For Cd0.95Mn0.05Te, $E_g$ = 1.66 eV. For Cs₂MnP₂Se₆, the band gap is 2.19 eV. Na₂MnGe₂Se₆ has a 1.93 eV band gap. MnSe is characterized by a band gap of 2.5 eV. Another example is Zn0.51Mn0.49Ga2Se4, with a band gap of 2.38 eV. The accepted value for the band gap of MnSb₂Se₄ is 0.31 eV.